Elemental barium (Ba) has a bandgap of 0 eV. It is a metal.

Take the bandgap of Ba3Lu4O9 to be 5.64 eV.

The accepted value for the bandgap of Ba2BiInS5 is approximately 1.55 eV.

For Ba2ZnS3, the bandgap is 3.18 eV.

How wide is the bandgap in BaHgSnSe4? It's about 1.98 eV.

Ba4Hf1.056Zr2.944S12's bandgap is approximately 1.88 eV.

Going from barium silicide (BaSi2) to Ba2GdSbO6, the bandgap rises from 1.3 eV to 4.46 eV.

For Ba2YInTe5, Eg = 1.36 eV.

The valence and conduction bands of Ba2MgMoO6 are separated by 2.7 eV.